For CeRu4P12, the band gap is 0.08 eV.

For CeTiGe, the band gap is zero.

E_g(BaCeCuS3) = 1.8 eV.

Ce2Te3 is characterized by a band gap of 1.2 eV.

CePtSi3 has no band gap: it is a metal.

What is the band gap of CeInCu2? It has none, as it is a metal.

CeNi2Si2 has no band gap: it is a metal.

The band gap of CeFeGe3 is 0 eV, as it is metallic.

CeRhIn5 is metallic, so its band gap is 0 eV.

CeOs2 is a metal (E_g = 0 eV).